Reported measurements

According to lab measurements, I (Cmce, 100 K) has a unit cell of a = 7.159 Å, b = 4.691 Å, c = 9.801 Å, 41.15 Å³ per atom. According to lab measurements, CuH5C5N4 (Pca21, 298 K) has a unit cell of a = 11.536 Å, b = 6.787 Å, c = 8.307 Å, 10.84 Å³ per atom. According to lab measurements, Mo0.48Nb0.52 (Im-3m) has a unit cell of a = 3.214 Å. In the laboratory, Zr2Si (I4/mcm, powder) shows a unit cell of a = 6.604 Å, c = 5.314 Å. According to lab measurements, H3C3NO (Pna21, 100 K) has a unit cell of a = 13.467 Å, b = 11.722 Å, c = 3.737 Å, 9.22 Å³ per atom. In the laboratory, C10H10F6IN2Sb (P-1, 173 K) shows a unit cell of a = 6.967 Å, b = 7.18 Å, c = 7.736 Å. According to lab measurements, ThCr2O10 (P21/c, 110 K) has a unit cell of 15.03 Å³ per atom. According to lab measurements, Zn0.9636Cd0.0364S (F-43m, 298 K) has a unit cell of a = 5.424 Å. According to lab measurements, KNO3 (R3m, 298 K) has a unit cell of a = 5.47 Å, c = 8.992 Å, 15.53 Å³ per atom. In the laboratory, Ir0.71Re0.29 (P63/mmc) shows a unit cell of a = 2.735 Å, c = 4.38 Å. In the laboratory, Si0.174Ge0.826O2 (P3121) shows a unit cell of a = 4.971 Å, c = 5.587 Å. According to lab measurements, C6H6PO6N (P21, 100 K) has a unit cell of 10.17 Å³ per atom.